Measured properties

formula, source, unit cell
YB2Ir3 (C2/m), measured, 13.2 Å³ per atom
"LiAlSi2O6 (C2/c, 297 K)", measured, 9.7 Å³ per atom
NdCuBi2 (P4/nmm), measured, a = 4.52 Å
EuCuO2 (R-3m), measured, "a = 3.63 Å, c = 17.07 Å, 16.2 Å³ per atom"
InGeTe2 (Fm-3m), measured, a = 6 Å
CaP3NO9 (P21/c), measured, 16.7 Å³ per atom
TlCu2Se2 (I4/mmm), measured, c = 14.03 Å
"C6H4O2NBr (P-1, 100 K)", measured, 11.7 Å³ per atom
LaGeBO5 (P31), measured, "a = 7.02 Å, c = 6.88 Å, 12.2 Å³ per atom"
Sr2ZnSi2O7 (P-421m), measured, "a = 7.96 Å, c = 5.14 Å"
Y5Ga3 (P4/ncc), measured, "a = 7.65 Å, c = 14.15 Å, 25.9 Å³ per atom"
"Nd2O3 (C2/m, powder)", measured, "a = 14.35 Å, b = 3.67 Å, c = 8.99 Å"
"Li3Zr4F19 (P-1, 294 K)", measured, 13.2 Å³ per atom
"C8H9ClN2 (P-1, 110 K)", measured, 9.9 Å³ per atom
ScNiB4 (Pbam), measured, "a = 5.79 Å, b = 11.21 Å, c = 3.27 Å, 8.8 Å³ per atom"
K5SnBi3 (P21/c), measured, 40.5 Å³ per atom
"CuS (Cmcm, 8 K)", measured, "a = 3.76 Å, b = 6.57 Å, c = 16.23 Å, 16.7 Å³ per atom"
"FeSO4(H2O) (C2/c, monoclinic kieserite type (alpha), C2/c setting, 293 K)", measured, "a = 7.09 Å, b = 7.55 Å, c = 7.78 Å"
"Mn3O4 (I41/amd, powder, tetragonal spinel, 298 K)", measured, "a = 5.76 Å, c = 9.47 Å"
"ZnGa2O4 (Fd-3m, cubic normal spinel)", measured, a = 8.33 Å
"CoC6O8N10H16 (P-1, 193 K)", measured, 8.8 Å³ per atom
Rb2PdF6 (Fm-3m), measured, "a = 8.57 Å, 17.5 Å³ per atom"
"Sn7Ru3 (Im-3m, 293 K)", measured, "a = 9.35 Å, 20.5 Å³ per atom"
"GeB5H11C3 (P2/c, 298 K)", measured, 10.0 Å³ per atom